{"formula": "CaO (Fm-3m): Relative change of the static dielectric constant of rock-salt CaO with hydrostatic pressure (not biaxial strain) at constant temperature, (1/eps0)(d eps0/dP); negative means the permittivity falls under compression", "source": "experimental", "value [1/Mbar]": -2.1}
{"formula": "FeGe2 (I4/mcm, 77.3 K): Logarithmic slope dln(chi)/dP of the magnetic susceptibility (field-induced moment, not the ordered moment) with hydrostatic pressure, 0 to 2 kbar, at 77.3 K in the commensurate antiferromagnetic phase; negative means the susceptibility falls on compression. Uncertainty ±0.3 per Mbar; chi = 2.7e-3 emu/mol at zero pressure", "source": "experimental", "value [1/Mbar]": -2.73}